Hg3NbF6 is a metal ($E_g$ = 0 eV). What is the gap of niobium mononitride (NbN)? It has none, as it is a metal.